| Material | E_g (eV) |
|---|---|
| Li0.5Ag0.5GaSe2 | 2.2 |
| AgNbO3 | 2.8 |
| AgInTe2 | 0.96 |
| AgLaSiS4 (P21/c) | 3.33 |
| NiAg2O2 | 0 |
| AgMg3 | 0 |